| Compound | Eg (eV) |
|---|---|
| Sr2MnGe2O7 | 3.5 |
| Zn0.25Mn0.75Ga2Se4 | 2.52 |